Another example is Tl₂SiSe₃, with a band gap of about 2.1 eV. K₃Ta₃Si₂O₁₃ exhibits a band gap of around 4.1 eV. Take the band gap of magnesium orthosilicate (Mg₂SiO₄) to be approximately 8.7 eV. Consider IrSi₃As₃, which has a band gap of 1.2 eV. Elemental silicon has a 1.12 eV band gap. TaGe0.5Si1.5 is a metal, with no band gap.